Measured properties

compound	unit cell (lab-measured)
Zn0.6Cd0.4Te (F-43m)	a = 6.257 Å
MnCo1.56Ge0.44 (P63/mmc, powder, hexagonal Laves, 2x2x1 superstructure of MgZn2 type)	c = 7.716 Å
LuCoC2 (Amm2, orthorhombic CeNiC2-type, Amm2 setting, 298 K)	a = 3.423 Å, b = 4.489 Å, c = 5.992 Å
BaAu3Si (P4/nmm)	a = 6.488 Å, c = 5.305 Å
Nd2B6H6O15 (C2/c, 293 K)	9.48 Å³ per atom
As2Se3 (P21/c)	a = 4.284 Å
Nb2Co3Ga (P63/mmc)	c = 7.892 Å
ErAgW2O8 (C2/m)	12.60 Å³ per atom
CsAuSe (Cmcm)	a = 7.165 Å, b = 8.625 Å, c = 6.862 Å, 35.34 Å³ per atom
C6H11O10N9 (P21, 173 K)	9.90 Å³ per atom
ReH10C4NO5 (Pca21, 100 K)	a = 12.44 Å, b = 5.748 Å, c = 11.042 Å, 9.40 Å³ per atom
FeB (Pnma, 300 K)	a = 5.502 Å, b = 2.948 Å, c = 4.06 Å, 8.23 Å³ per atom